Band gap
- MgGa2Se4 (I-4): 2.96 eV
- MgSiN2: 5.6 eV
- AgMg: 0 eV
- MgTi2O5: 3.6 eV